The band gap of Y3Ru4Ge13 is 0 eV, as it is metallic.

For niobium digermanide, the band gap is zero.